- BN (F-43m, 300 K): linear thermal expansion coefficient (measured) 1.15 10⁻⁶/K
- MgSO4 (Cmcm, powder, 300 K): linear thermal expansion coefficient (measured) 12.5 10⁻⁶/K